Cd4GeSe6 possesses a band gap of 1.77 eV.

BaSe3 (Eg = 1.6 eV) is a semiconductor.

The band gap of Dy4O4Se3 is about 1.32 eV.

The accepted value for the band gap of LaSeF (P4/nmm) is 2.2 eV.